Values from experiment

FeCO3 (R-3c, powder, rhombohedral siderite I (calcite type), hexagonal setting, 300 K) | measured | unit cell a = 4.69 Å, c = 15.37 Å